titanium oxyfluoride
Energy gap: 2.97 eV

TiCo
Energy gap: 0 eV

LiCu3TiSe4
Energy gap: 1.86 eV

SrTi(PO4)2
Energy gap: 3.6 eV

Ti0.9688V0.0312O2
Energy gap: 3.22 eV

lithium hexatitanate (Li2Ti6O13)
Energy gap: 3.52 eV

Ti2Te2P
Energy gap: 0 eV

titanium diberyllide (TiBe2)
Energy gap: 0 eV

titanium aluminide (TiAl)
Energy gap: 0 eV

Ti75Nb25
Energy gap: 0 eV